Ba5Ta4O15 (Eg = 3.9 eV) is a wide-gap material. What is the forbidden gap of CaTaO2N? It is around 2.4 eV. NaCu2O2 has a 2.25 eV forbidden gap. Ca12Al14O33 has a forbidden gap of 7.0 eV. The forbidden gap of LaNiPO is 0 eV, as it is metallic. How wide is the forbidden gap in Na2MoO4? It's 4.57 eV.